Table 5. Forbidden gap of some solids
Material	Eg (eV)
SrCaTa₂(NO₂)₂	2.35
Ta₂Al	0
CsTaN₂	2.2
calcium metatantalate (CaTa₂O₆)	4.0
tantalum metal	0
LiNb0.3Ta0.7O3	4.09
ditantalum pentoxide (Ta₂O₅)	4.0
Y₂Ta₂O₅N₂	2.2
Sr₅Ta₄O₁₅	4.75
KTa0.5Nb0.5O3	3.6